Values from experiment

SnO2 (Pa-3, powder): Zero-pressure unit-cell volume (4 formula units) of the alpha-PbO2-type (Pbcn) polymorph of SnO2. Absolute value; it is larger than the 129.4 A^3 of the Pa-3 cell (also 4 formula units), extrapolated to zero pressure from compression data in the same study | experimental | value 141.03 A^3 per cell of 4 SnO2